| Crystal | Forbidden gap (eV) |
|---|---|
| HfGeTe4 | 0.6 |
| ThTeO | 1.45 |
| Tl2GeTe5 | 0.17 |
| GaTe | 1.66 |
| BaBiTe3 | 0.26 |
| TiTe2 | 0 |